$E_g$(Cu2SrGeS4) = 2.8 eV.

YGeAu is a metal ($E_g$ = 0 eV).

Ge0.914Sn0.086 is characterized by an energy gap of about 0.59 eV.

It takes 1.62 eV to lift an electron across the energy gap of Cu3GdS3.